Experimental results

In the laboratory, Ti (P63/mmc, polycrystal, 295 K) shows a Poisson's ratio of 0.32.